Reported measurements

In2O3 (Ia-3, powder, 1273 K): Equilibrium solubility limit of Sn on the In sites of In2O3 in contact with SnO2 at 1000 °C, as Sn/(In+Sn) | lab-measured | value 1.6 cation %